Nb2Sn2O7 is a semiconductor. Its band gap is around 2.3 eV. Pb2.2Sn0.8O4 and Ga4SnS7 have band gaps of 2.5 and 3.1 eV, respectively. What is the band gap of Sr2SnS3F2? It is approximately 3.06 eV.